Values from experiment

When GdNbO4 (C2/c, from a fit that allows for excitons, at an unstated temperature, by diffuse reflectance, on a powder) is measured, the optical gap is 4.93 eV. When RbZn2BBr2O3 (R32, UV absorption edge (214 nm)) is measured, the optical gap is 5.79 eV. Researchers measured DyVO4 (I41/amd, roughly, at an unstated temperature, by diffuse reflectance, on a polycrystal) and found that its optical gap is 3.72 eV. When Na3Sn2ClF6 (R-3c, UV-vis-NIR diffuse reflectance edge) is measured, the optical gap is 3.88 eV. When MoSe2 (P-6m2, film, 1 layer, micro-photoluminescence, 300 K) is measured, the optical gap is 1.57 eV. When ScN (Fm-3m, film, direct absorption onset) is measured, the optical gap is 2.25 eV. When PbTe0.998I0.002 (Fm-3m, diffuse reflectance (DRIFTS), 295 K) is measured, the optical gap is 0.32 eV. Researchers measured C22H14 (P-1, reflectance and transmission, 10 K) and found that its optical gap is 1.78 eV. When HfO2 (P21/c, film, 5 nm, VUV ellipsometry) is measured, the optical gap is 5.85 eV. Researchers measured Ge0.7Sn0.3O2 (P42/mnm, film, Tauc plot assuming a direct transition) and found that its optical gap is 4.45 eV. Researchers measured MoSe2 (P63/mmc, few layer, 2 layers, photoluminescence, 10 K) and found that its optical gap is 1.6 eV. When SrCuO2 (Cmcm, roughly, for light polarised along the Cu–O chains, at 300 K, by optical absorption and photoreflectance, on a single crystal) is measured, the optical gap is 1.42 eV. Researchers measured Rb2SnCl6 (Fm-3m, nanostructure, UV-vis diffuse reflectance) and found that its optical gap is 4.69 eV. When Hg3(SI)2 (Imma, taken as an indirect gap, at 298 K, by diffuse reflectance) is measured, the optical gap is 2.25 eV. When MoSe2 (P63/mmc, film, 1 layer, A exciton in transmission, 0 K) is measured, the optical gap is 1.65 eV. Researchers measured Sn0.756Mg0.244O2 (P42/mnm, film, optical absorption) and found that its optical gap is 4.61 eV. Researchers measured Y3Al5O12 (Ia-3d, host exciton peak, 295 K) and found that its optical gap is 6.9 eV. When K1.001Sr0.998Ce0.001PO4 (Pnma, host exciton peak in synchrotron VUV luminescence excitation spectrum, 25 K) is measured, the optical gap is 7.65 eV. Researchers measured RbBe2BO3F2 (R32, UV absorption edge) and found that its optical gap is 8.18 eV. When CdF2 (Fm-3m, reflection spectroscopy) is measured, the optical gap is 8.0 eV. When TiO2 (I41/amd, the edge, not the first allowed direct transition, at room temperature, by optical absorption) is measured, the optical gap is 3.2 eV. When SnO2 (P42/mnm, film, optical transmittance) is measured, the optical gap is 3.91 eV. When Mo0.91W0.09Te2 (P63/mmc, nanostructure, 2 layers, room-temperature reflection contrast) is measured, the optical gap is 1.07 eV. Researchers measured Mn3TeO6 (R-3, from a plot for an indirect gap, at room temperature, by diffuse reflectance, on a powder) and found that its optical gap is 2.6 eV. When BaAlBO3F2 (P-62c, UV absorption edge (165 nm)) is measured, the optical gap is 7.52 eV. When VCu3S4 (P-43m, at an unstated temperature, by infrared absorption) is measured, the optical gap is 1.3 eV. Researchers measured WSe2 (P63/mmc, monolayer, photoluminescence) and found that its optical gap is 1.65 eV. When Cu4O3 (I41/amd, the onset of strong absorption, above a weaker tail, at room temperature, by optical absorption, on a film) is measured, the optical gap is 1.37 eV. When CsSn2Br5 (I4/mcm, film, tetragonal layered, UV-vis absorption spectroscopy) is measured, the optical gap is 3.2 eV. When Mo0.98Fe0.02S2 (P63/mmc, film, 1 layer, room-temperature photoluminescence) is measured, the optical gap is 1.82 eV. When Fe(IO3)3 (P63, taken as an indirect gap, at an unstated temperature, by optical absorption) is measured, the optical gap is 2.1 eV. Researchers measured LiF (Fm-3m, at an unstated temperature) and found that its optical gap is 12.61 eV.